Consider SrY2O4, which has a gap of approximately 6.1 eV.

What is the gap of SrPd2Sb2? It has none, as it is a metal.

With a gap of approximately 4.2 eV, SrSiN2 is a wide-gap material.

Take the gap of SrMg3SiN4 to be around 3.9 eV.